| Compound | Band gap (eV) |
|---|---|
| LaSO | 2.56 |
| LaTaO2N | 1.9 |
| LiLa3GeS7 | 3.02 |
| Sr0.93La0.07TiO3 | 3.15 |